The accepted value for the band gap of P (black) is around 0.3 eV. Scandium monophosphide possesses a band gap of 1.1 eV. The valence and conduction bands of indium(III) phosphide are separated by about 1.35 eV. Thallium tetrathiophosphate (Tl3PS4) ($E_g$ = 2.2 eV) is a semiconductor. With a band gap of 1.3 eV, SrP2 is a semiconductor. Take the band gap of InAs0.76P0.24 to be approximately 0.61 eV.